copper iron sulfide (CuFeS2)
Energy gap: 0.53 eV

CuSe2Cl
Energy gap: 1.45 eV

DyNiSb
Energy gap: 0.13 eV

Cu3DyS3
Energy gap: 1.6 eV